UMn₂Ge₂
Bandgap: 0 eV

Li₂MnSn₃S₈
Bandgap: 1.28 eV

MnC₂(SN)₂
Bandgap: 4.2 eV

BiMn₂O₅
Bandgap: 1.2 eV

sodium manganese phosphate (NaMnPO₄)
Bandgap: 5.18 eV

bismuth manganese trioxide (BiMnO₃)
Bandgap: 0.9 eV